It takes around 0.08 eV to lift an electron across the bandgap of CeRu4P12. Ce3Sn has a bandgap of 0 eV. It is a metal. What is the bandgap of CeInPt4? It has none, as it is a metal. CeMg2Cu9 has no bandgap: it is a metal.